CdSe0.4Te0.6 is a semiconductor with a band gap of around 1.4 eV. Ga2Se3 (sphalerite) exhibits a band gap of about 1.98 eV. It takes 2.2 eV to lift an electron across the band gap of Cu2ZnSiSe4. Take the band gap of KPbBiSe3 to be around 0.58 eV. CuBiSeCl2 is a semiconductor whose band gap is approximately 1.33 eV. KAgPSe3 is a semiconductor with a band gap of about 2.39 eV. Take the band gap of BiCuSeO to be around 0.8 eV. Take the band gap of K3AgSn3Se8 to be 1.8 eV. The band gap is 1.95 eV in Na8Mn2(Ge2Se6)2, against 1.46 eV in CuGa0.75In0.25Se2.